Reported measurements

compound	unit cell (measured)
Zn0.98Al0.02O (P63mc, nanostructure)	a = 3.251 Å, c = 5.206 Å